What is the band gap of Os₂Lu? It has none, as it is a metal. What is the band gap of Cu₂Lu? It has none, as it is a metal.